Table 8. Band gap of some solids
Material	$E_g$ (eV)
Cs3Sb1.48Bi0.52Cl9	2.83
CsZr0.5W1.5O6	3.5